Lu0.5Nd0.5VO4 is a wide-gap material. Its band gap is about 3.65 eV.

What is the band gap of ScV6Sn6? It has none, as it is a metal.

VB2 is a metallic conductor, and has no band gap.

OV3Zr3 has no band gap: it is a metal.

The valence and conduction bands of VOCl are separated by around 2.0 eV.

Sr4V2(Se2O7)3 is a semiconductor with a band gap of about 2.66 eV.